For CuGaS1.5Se0.5, the forbidden gap is 2.29 eV.

The forbidden gap is 2.8 eV in Y3Fe5O12, against 2.15 eV in AgGaGe2Se6.

What is the forbidden gap of FeGa5U? It has none, as it is a metal.